Cu3PS3Se is known to have a band gap of about 2.06 eV.

The valence and conduction bands of Cs2TiBr2I4 are separated by around 1.04 eV.

For CsHgGdSe3, E_g = 2.54 eV.

Cs3Bi2Br4.44I4.56 possesses a band gap of about 2.13 eV.